| Crystal | Eg (eV) |
|---|---|
| CeRh2Si2 | 0 |
| Ce3Al11 | 0 |
| Ce3Cl(SiS4)2 | 2.77 |
| CeRu3Si2 | 0 |
| CeRh2 | 0 |
| CeNbO4 | 3.25 |
| Ce3In | 0 |
| CePd2Si2 | 0 |
| CeVO4 | 1.8 |
| CeRh3C | 0 |